The band gap of BiO2 (2.0 eV) is narrower than that of LaOCuSe (2.8 eV).